URu2Si2 is a metal, with no band gap. YRuO3 possesses a band gap of around 0.07 eV. Mo3Ru has no band gap: it is a metal. RuBi3 has no band gap: it is a metal.